Cu0.8Ag0.2In5S8's band gap is 1.34 eV. In3Sn is metallic, so its band gap is 0 eV.